TbV2BiO8 is characterized by a band gap of 2.62 eV.

How wide is the band gap in Bi1.5Sb0.5YO4Cl? It's 2.1 eV.

Y3Ga5O12 has a 6.6 eV band gap.

It takes about 2.5 eV to lift an electron across the band gap of Eu2SiO4.

The band gap of NaTaO3 (4.0 eV) is narrower than that of HfO2 (5.8 eV).

Ba2LaBiO6 is known to have a band gap of 1.6 eV.

The band gap of AgIO4 (1.69 eV) is narrower than that of Zn3V2TeO10 (2.96 eV).

With a band gap of 5.3 eV, Gd2O3 is an insulator.